| formula | value [Ni fraction of the Ni/Cr sites], experimental |
|---|---|
| LaNiO3 (R-3c, powder): Approximate Ni fraction (about 30% of Ni replaced by Cr) at which Cr-substituted LaNiO3 is a mixture of rhombohedral R-3c and orthorhombic Pbnm phases at room temperature; it stays R-3c for Ni fractions of 0.8 to 1.0 and is Pbnm at higher Cr contents | 0.7 |